Gap
- indium antimonide (InSb): 0.17 eV
- Cs2InAgBr6: 2.36 eV